Measured properties

According to lab measurements, SrF2 (Fm-3m, 300 K) has an elastic constant C44 of 30 GPa.